K₂Ce(PO₄)₂ has a 2.46 eV band gap.

SrP₂ possesses a band gap of 1.3 eV.

SnP₂S₆ is a semiconductor whose band gap is 2.3 eV.

How wide is the band gap in Rb₂MnP₂Se₆? It's about 2.41 eV.

UFe₄P₁₂ is a narrow-gap material with a band gap of 0.05 eV.

RuPAs is a semiconductor. Its band gap is 0.8 eV.

What is the band gap of Al1.04In0.96P2? It is approximately 2.3 eV.

Consider As0.72P0.28, which has a band gap of around 0.17 eV.

EuNi₂P₂ is a metal (E_g = 0 eV).

For InAs0.66P0.34, E_g = 0.7 eV.